CsPbBr0.3Cl2.7 has a band gap of 2.86 eV.

How wide is the band gap in Cs2SnI3.18Br2.82? It's approximately 1.52 eV.

Cs2SnI5.28Cl0.72 and CsSbS6 have band gaps of 1.38 and 2.25 eV, respectively.

The conduction band of Cs2PtI6 lies around 1.3 eV above its valence band.

Cs is a metal, with no band gap.

The conduction band of CsSmGeSe4 lies approximately 2.2 eV above its valence band.

The band gap of CsMgI3 is about 4.8 eV.

Cs2NaYI6 has a band gap of around 3.65 eV.

Cs3BAs2 is known to have a band gap of 1.8 eV.